Measured properties

Experiments find that UIn3 (Pm-3m) has a unit cell of a = 4.601 Å, 24.35 Å³ per atom.

Experiment gives KCa(FeAs)4 (P4/mmm, polycrystal, 295 K) a unit cell of a = 3.866 Å, c = 12.817 Å.